| Compound | Energy gap (eV) |
|---|---|
| dithallium tritelluride | 0.7 |
| TlSn2I5 | 2.14 |
| Tl4SiSe4 | 1.7 |
| TlMo6Se8 | 0 |
| Tl2Sn(AsSe3)2 | 1.08 |
| thallium indium sulfide | 2.2 |